How wide is the energy gap in Ba3In2O5Cu2S1.5Se0.5? It's 1.65 eV. HfS1.2Se0.8 is a semiconductor with an energy gap of 1.66 eV.